Reported measurements

Experiments find that Hf3SeS5 (P-3m1, optical absorption edge, 300 K) has a band gap of 1.73 eV.
Experiments find that Cu2HgSnS4 (I-42m, powder, UV/Vis/NIR diffuse reflectance) has a band gap of 0.83 eV.
Experiment gives Al0.48In0.52As (F-43m, photoluminescence, 1.5 K) a band gap of 1.51 eV.
Experiments find that Ga2O3 (C2/m, film, reflection electron energy loss spectroscopy) has a band gap of 4.51 eV.
Experiments find that AgGaSe2 (I-42d, powder, optical band gap) has a band gap of 1.8 eV.
Experiment gives Cd0.95Mg0.05Te (F-43m, Near-infrared transmittance) a band gap of 1.52 eV.
Experiment gives ZnTe (F-43m, film, zinc blende, optical transmission and reflection) a band gap of 2.23 eV.
Experiments find that Sn0.971In0.029S (Pnma, film, optical absorption) has a band gap of 1.04 eV.
Experiments find that AgIn5S8 (Fd-3m, optical absorption) has a band gap of 1.8 eV.
Experiments find that InSb0.103P0.897 (F-43m, optical absorption (Reihlen 1990 data, 10 K) has a band gap of 1.14 eV.
Experiment gives Al0.74Ga1.26O3 (C2/m, beta-gallia, monoclinic, REELS, 300 K) a band gap of 5.2 eV.
Experiment gives SrFBiS2 (P4/nmm, powder, tetragonal layered, optical absorption) a band gap of 1.07 eV.